Experimental results

compound, source, unit cell
"Li2CdGeS4 (Pmn21, 295 K)", experimental, "a = 7.737 Å, b = 6.85 Å, c = 6.369 Å"
RuIn3 (P42/mnm), experimental, "a = 7.003 Å, c = 7.247 Å"
"Sr0.066Bi2Se2.71S0.28 (R-3m, 295 K)", experimental, "a = 4.136 Å, c = 28.528 Å"
Hf2Cu (I4/mmm), experimental, "a = 3.17 Å, c = 11.133 Å, 18.64 Å³ per atom"
"K12Sn4Au21 (Pmmn, 293 K)", experimental, "a = 12.162 Å, b = 18.058 Å, c = 8.657 Å, 25.69 Å³ per atom"
NbRu (Pm-3m), experimental, "a = 3.184 Å, 16.14 Å³ per atom"
"TmAgGe (P-62m, powder, hexagonal AlNiZr-type (ordered Fe2P), 300 K)", experimental, "a = 7.05 Å, c = 4.14 Å"
"Rb2WCl6 (Fm-3m, powder)", experimental, a = 10.02 Å
CaBr2 (Pnnm), experimental, "a = 6.584 Å, b = 6.871 Å, c = 4.342 Å, 32.74 Å³ per atom"
"Zn(InSe2)2 (I-42m, powder)", experimental, "a = 5.711 Å, c = 11.421 Å"
"NbMn2 (P63/mmc, C14 Laves, MgZn2-type, 300 K)", experimental, "a = 4.89 Å, c = 7.997 Å"
"Ag0.052Pd0.948 (Fm-3m, 230 nm)", experimental, a = 3.896 Å
"Co3Sn0.4In1.6S2 (R-3m, 298 K)", experimental, "a = 5.315 Å, c = 13.591 Å"
ZrGe3C3N2O9 (P21/c), experimental, 15.82 Å³ per atom
"CaV3O7 (Pnma, 219 K)", experimental, "a = 10.442 Å, b = 10.367 Å, c = 5.286 Å, 13.01 Å³ per atom"
CaZrSi2O7 (C2), experimental, 12.38 Å³ per atom
"CaFe3P3O13 (P21/m, 293 K)", experimental, 11.91 Å³ per atom
Os0.65Ir0.35 (P63/mmc), experimental, "a = 2.736 Å, c = 4.342 Å"
Bi5IO7 (C2/m), experimental, 18.93 Å³ per atom
"ErH9C5N2O8 (C2221, 296 K)", experimental, "a = 6.654 Å, b = 18.361 Å, c = 8.433 Å, 10.30 Å³ per atom"
BaCuSi2O6 (I-4m2), experimental, "a = 7.042 Å, c = 11.133 Å, 13.80 Å³ per atom"
La0.5Sr0.45Ca0.05FeO3 (R-3c), experimental, "a = 5.502 Å, c = 13.446 Å"
KAgO (I-4m2), experimental, "a = 9.893 Å, c = 5.445 Å, 22.20 Å³ per atom"
IrP3 (Im-3), experimental, a = 8.015 Å
As4Se3 (Pnma), experimental, "a = 9.46 Å, b = 7.97 Å, c = 10.47 Å"
"LaCoPO (P4/nmm, powder, 295 K)", experimental, "a = 3.968 Å, c = 8.368 Å"
"Bi0.5Na0.5TiO3 (R3c, powder, rhombohedral perovskite, hexagonal setting, 300 K)", experimental, "a = 5.478 Å, c = 13.55 Å"
"SrRuO3 (Pnma, powder, 300 K)", experimental, b = 7.851 Å
Na2MnH4S2O10 (P21/c), experimental, 10.52 Å³ per atom
Ba2Eu3Mn2Cu2O12 (I4/mmm), experimental, "a = 3.883 Å, c = 35.266 Å, 12.66 Å³ per atom"
Sr2Cu(BO3)2 (Pnma), experimental, b = 10.854 Å
EuMg2 (P63/mmc), experimental, "a = 6.388 Å, c = 10.322 Å, 30.40 Å³ per atom"